The accepted value for the band gap of Cd3As1.32P0.68 is about 0.23 eV. AlP has a 2.45 eV band gap. How wide is the band gap in CuPS3? It's about 2.2 eV. CuP2 exhibits a band gap of 1.55 eV. How wide is the band gap in SrP2? It's 1.3 eV. PRuTi is a metal, with no band gap.